Laboratory data

[experimental] MgB2 (P6/mmm): Solubility limit of carbon on the boron site of MgB2, as x in Mg(B1-xCx)2, for crystals grown at 5 GPa and about 1600 degC (uncertainty 0.01): value = 0.15 fraction of B sites